SmPt2Si2 is metallic, so its energy gap is 0 eV. What is the energy gap of Ti3SiC2? It has none, as it is a metal.